Measured properties

## LaBr3 (P63/m)
Measured results
melting point: 1056 K

## NaBr (Fm-3m)
Measured results
melting point: 1028 K

## La3Ga5.5Ta0.5O14 (P321)
Measured results
melting point: 1743 K

## ZnO (P63mc)
Measured results
melting point: 2248 K

## MgCu2 (Fd-3m)
Measured results
melting point: 1070 K

## Sb2Se3 (Pnma)
Measured results
melting point: 884 K

## Al2O3 (R-3c)
Measured results
melting point: 2327 K

## NaBr (Fm-3m)
Measured results
melting point: 1020 K

## V (Im-3m)
Measured results
melting point: 2183 K

## Li2Ca (P63/mmc)
Measured results
melting point: 508 K

## Sm2O3 (Im-3m)
Measured results
melting point: 2598 K

## CsPbCl3 (Pm-3m)
Measured results
melting point: 888 K

## Li8SnO6 (R-3)
Measured results
melting point: 1511 K

## SrSn (Cmcm)
Measured results
melting point: 1413 K

## YSe (Fm-3m, polycrystal)
Measured results
melting point: 2380 K

## C6H20Cl2N4O4S (C2/c)
Measured results
melting point: 335 K

## HfN (Fm-3m)
Measured results
melting point: 3658 K

## GaSb (F-43m)
Measured results
melting point: 991 K

## MgBr2 (P-3m1)
Measured results
melting point: 984 K

## GdS (Fm-3m, polycrystal)
Measured results
melting point: 2633 K

## ZrC (Fm-3m)
Measured results
melting point: 3845 K

## C4H4O2 (P-1)
Measured results
melting point: 351 K

## K0.349Cs0.651Cl (Fm-3m)
Measured results
melting point: 878 K

## HfRh (Pm-3m)
Measured results
melting point: 2453 K

## Mn3.04Cu4.96 (Fm-3m)
Measured results
melting point: 1146 K

## ZrCr2 (P63/mmc)
Measured results
melting point: 1943 K

## Ti5Ge3 (P63/mcm, polycrystal)
Measured results
melting point: 2253 K

## Mg2P2O7 (C2/m)
Measured results
melting point: 1655 K

## C16H4F10N4 (P-1)
Measured results
melting point: 456 K

## La2O3 (Im-3m)
Measured results
melting point: 2578 K

## SiI4 (Pa-3)
Measured results
melting point: 394 K

## As2Te3 (C2/m)
Measured results
melting point: 648 K